The conduction band of CsLaGeS4 lies around 3.6 eV above its valence band.

Consider Cs2HgSn3S8, which has a forbidden gap of approximately 2.72 eV.

Tl6SI4 exhibits a forbidden gap of approximately 2.04 eV.

SnS0.8Se1.2 possesses a forbidden gap of about 1.53 eV.